NaRhO2
Band gap: 1.8 eV

Na8Pb2(Ge2S6)2
Band gap: 2.43 eV

NaSn0.5Mn0.5S2
Band gap: 0.7 eV

cesium sodium iron chloride (Cs2NaFeCl6)
Band gap: 2.07 eV